Experimental results

[experimental] PrAlSi2 (P-3m1, powder): unit cell = a = 4.162 Å, c = 11.131 Å
[experimental] K2S5O16 (Pbcn): unit cell = a = 9.19 Å, b = 10.891 Å, c = 14.522 Å, 15.80 Å³ per atom
[experimental] ReO3 (Pm-3m, powder, cubic DO9 perovskite-like, 12 K): unit cell = a = 3.75 Å
[experimental] Na2CdSn (P63/mmc): unit cell = a = 4.99 Å, c = 10.111 Å, 27.25 Å³ per atom
[experimental] C12H12Br2Cl2CuN2 (P21/c, 108 K): unit cell = b = 11.89 Å
[experimental] Cu2FeAl (Fm-3m, polycrystal): unit cell = a = 5.905 Å
[experimental] MnVCuO4 (Cmcm, 293 K): unit cell = a = 5.787 Å, b = 8.807 Å, c = 6.41 Å, 11.67 Å³ per atom
[experimental] Sr0.9La0.1Cu0.97Zn0.03O2 (P4/mmm): unit cell = a = 3.95 Å, c = 3.408 Å
[experimental] CsPbCl3 (Pnma, powder): unit cell = a = 7.914 Å
[experimental] PrMgSn (I4/mmm, powder): unit cell = a = 4.492 Å, c = 16.213 Å
[experimental] C2H3O (P21, 120 K): unit cell = 8.34 Å³ per atom
[experimental] SiO2 (C2/c, coesite (monoclinic)): unit cell = a = 7.136 Å, b = 12.369 Å, c = 7.174 Å
[experimental] P2Pb4O9 (P21/c): unit cell = 15.75 Å³ per atom
[experimental] Fe0.97Co0.03Si2 (Cmce, 295 K): unit cell = a = 9.886 Å, b = 7.8 Å, c = 7.834 Å
[experimental] CoCu2B2O6 (P21/c): unit cell = 9.90 Å³ per atom
[experimental] RbGaH2 (Pnma, powder, 298 K): unit cell = a = 7.454 Å, b = 4.484 Å, c = 9.547 Å
[experimental] Mg3(PO4)2 (P21/c, powder, farringtonite, Mg3(PO4)2-I, P21/n setting, 298 K): unit cell = a = 7.604 Å, b = 8.239 Å, c = 5.079 Å
[experimental] HC6OF5 (P21/c, 269 K): unit cell = 12.02 Å³ per atom
[experimental] C2H4ON4 (P21/c, 100 K): unit cell = 10.02 Å³ per atom
[experimental] LaH2 (Fm-3m, film): unit cell = a = 5.694 Å
[experimental] Ba3Ta2Cd0.826Ni0.174O9 (P-3m1): unit cell = a = 5.845 Å, c = 7.203 Å
[experimental] AlFeO3 (R-3c, 4 K): unit cell = a = 4.91 Å, c = 13.39 Å
[experimental] SnO2 (Pbcn, powder): unit cell = a = 4.714 Å, b = 5.727 Å, c = 5.214 Å
[experimental] C6H9ON3S (P21/c, 173 K): unit cell = 10.01 Å³ per atom
[experimental] ThRh (Cmcm): unit cell = a = 3.866 Å, b = 11.24 Å, c = 4.22 Å
[experimental] RbGdS2 (R-3m, 293 K): unit cell = a = 4.11 Å, c = 22.9 Å, 27.92 Å³ per atom
[experimental] ZrSiO4 (I41/amd, powder): unit cell = a = 6.604 Å, c = 5.978 Å
[experimental] FeCuSe2 (P-42c): unit cell = a = 5.53 Å, c = 11.049 Å, 21.12 Å³ per atom
[experimental] Be (P63/mmc, 297 K): unit cell = a = 2.286 Å, c = 3.584 Å, 8.11 Å³ per atom
[experimental] Zr3Al3C5 (P63/mmc, powder): unit cell = a = 3.347 Å, c = 27.642 Å
[experimental] In0.8Ni0.2TaO3.9 (P2/c): unit cell = b = 5.764 Å
[experimental] Ti0.852Nb0.232Al0.916 (P4/mmm): unit cell = c = 4.066 Å